The conduction band of cadmium diarsenide lies around 1.0 eV above its valence band.

The conduction band of KSnAs lies around 0.65 eV above its valence band.

The valence and conduction bands of GaAs0.4P0.6 are separated by 2.1 eV.

For As0.19P0.81, the band gap is about 0.2 eV.

AgCdAsS₃'s band gap is 2.2 eV.

With a band gap of approximately 1.65 eV, GaP0.2As0.8 is a semiconductor.

For LaFe₂As₂, the band gap is zero.

$E_g$(Ba₂As₂S₅) = 2.02 eV.

The band gap in Th₃As₄ amounts to approximately 0.43 eV.

AsPd₂ is a metal, with no band gap.